Tricalcium tungstate (Ca3WO6) is a wide-gap material whose band gap is approximately 3.6 eV.

Be22W is metallic, so its band gap is 0 eV.